CuTeI
Gap: 1.4 eV

BiOBr0.375I0.625
Gap: 1.76 eV

BiBr0.5I0.5
Gap: 0.1 eV

Ag0.65Bi0.45I2
Gap: 1.5 eV

cesium hexaiodotellurate(IV)
Gap: 1.5 eV

zinc(II) iodide (ZnI2)
Gap: 4.75 eV

SnI2(O3F)2
Gap: 4.08 eV

iodine
Gap: 1.3 eV

Cs3ZnI5
Gap: 4.33 eV

pentasilver orthoperiodate (Ag5IO6)
Gap: 1.4 eV